Cu2ZnSnSe4 is characterized by a band gap of 1.0 eV. What is the band gap of PtBiSe? It has none, as it is a metal. For As2Se3, the band gap is 2.1 eV. La2PbSe4 is a semiconductor with a band gap of approximately 1.26 eV. Na0.2K0.8AsSe2 is a semiconductor. Its band gap is about 2.07 eV. Cu6GeWSe8 possesses a band gap of 1.59 eV.